Reported measurements

formula & method & elastic constant C11 [GPa] \\
\hline
Se (P3221, at room temperature, on a single crystal) & experiment & 19.8 \\
Mg0.982Mn0.018O2H2 (P-3m1) & experiment & 154 \\